It takes 2.58 eV to lift an electron across the gap of lithium iron(III) pyrophosphate. (Al0.17Ga0.83)2O3 has a wider gap (4.98 eV) than YTaN₂O (2.1 eV). Going from PbVO₂(SeO₃)F to Bi₂TeO₅, the gap rises from 2.69 eV to 3.21 eV. With a gap of around 3.5 eV, Sr₂MnGe₂O₇ is a wide-gap material. C₇H₈N₂O₂ is a semiconductor whose gap is around 2.49 eV. For K₃Ta₃B₂O₁₂, $E_g$ = 4.0 eV. For cerium scandate (CeScO₃), the gap is around 2.91 eV. Consider lanthanum stannate, which has a gap of 4.5 eV.